Measurements on C10H6Br2CuI4N2 (P-1, 293 K) yield a unit cell of 18.18 Å³ per atom.

By experiment, one obtains for NaMgF3 (Pnma, 200 K) a unit cell of a = 5.484 Å, b = 7.651 Å, c = 5.345 Å, 11.21 Å³ per atom.

Measurements on Sr8Ga16Ge30 (Pm-3n, ceramic, type-I clathrate) yield a unit cell of a = 10.731 Å.

By experiment, one obtains for C7H4Br2O (P21/m, 123 K) a unit cell of 12.96 Å³ per atom.